How wide is the band gap in Li0.6Ag0.4GaS2? It's 3.4 eV. E_g(Cu2BaSnSe2S2) = 1.63 eV. Ru2Th has no band gap: it is a metal. The band gap of Mo0.5Ru0.5 is 0 eV, as it is metallic. For Zr2Ru3Si4, the band gap is zero. Nb0.6Ru0.4 has no band gap: it is a metal.